Laboratory data

By experiment, one obtains for YTaO4 (P2/c) a unit cell of 12.2 Å³ per atom. By experiment, one obtains for C13H5FN2S (P-1, 298 K) a unit cell of 11.6 Å³ per atom. By experiment, one obtains for KErSe2 (R-3m, powder, 300 K) a unit cell of a = 4.15 Å. Measurements on U (Cmcm, 300 K) yield a unit cell of a = 2.85 Å, b = 5.87 Å, c = 4.96 Å. By experiment, one obtains for Ba3CoNb2O9 (Pm-3m, 295 K) a unit cell of a = 4.09 Å. By experiment, one obtains for RbInPHO5 (P43212) a unit cell of a = 9.4 Å, c = 11.18 Å, 13.7 Å³ per atom. By experiment, one obtains for CeMgTl (P-62m) a unit cell of a = 7.74 Å, c = 4.74 Å. By experiment, one obtains for Y2TiNiO6 (Pnma, 293 K) a unit cell of b = 7.58 Å.